Ba2SnS3F2
Band gap: 3.21 eV

CeTmS3
Band gap: 1.3 eV

Sn2SbS1.8Se0.2I3
Band gap: 1.6 eV

Tl2Hg3S4
Band gap: 2.05 eV

SiSn2S4
Band gap: 2.0 eV

Li2In2GeS6
Band gap: 3.45 eV

Rb3Sb2Br9
Band gap: 2.48 eV

Sb2Os
Band gap: 0.2 eV

chromium monoantimonide (CrSb)
Band gap: 0 eV

KHgSbSe3
Band gap: 1.85 eV